Table 7. Bandgap of some solids
Material	Eg (eV)
V₃N	0
barium pyrovanadate	3.09
Te₂V₂O₉	2.0
Ti0.875V0.125O2	2.59
Ba₂WO₅	3.9
Mo0.91W0.09Te2	0.98
NaFe(WO₄)₂	2.3
tricalcium tungstate (Ca₃WO₆)	3.6
Tc₃W₂	0
tungsten trioxide (WO₃)	2.7